How wide is the energy gap in HfS1.36Se0.64? It's 1.66 eV.

Ce3Cl(SiS4)2 possesses an energy gap of about 2.77 eV.